MnPSe3 is characterized by a bandgap of 2.27 eV. The bandgap in TlGaSn2Se6 amounts to around 1.86 eV.